| Crystal | Band gap (eV) |
|---|---|
| ZnGa6Pb5S15 | 2.32 |
| LaGa2 | 0 |
| BaGa2Sb2 | 0.35 |
| Mo8Ga41 | 0 |